The energy gap in BaTi(PO4)2 amounts to 3.8 eV.

Ba0.42Sr0.58Si2 (Eg = 1.17 eV) is a semiconductor.